Cr3Ge
Band gap: 0 eV

GST (Ge2Sb2Te5)
Band gap: 0.5 eV

Ge(SeO3)2
Band gap: 5.27 eV

Sr2ZnGe2OS6
Band gap: 3.3 eV

Cs2MgGe3Se8
Band gap: 2.04 eV

Li0.1Zn0.9Ge1.1Ga0.9N3
Band gap: 3.1 eV

Cu6Ge6O18
Band gap: 3.47 eV

AgAlGeSe4
Band gap: 2.02 eV

LuGe2
Band gap: 0 eV

zinc germanium nitride (ZnGeN2)
Band gap: 3.3 eV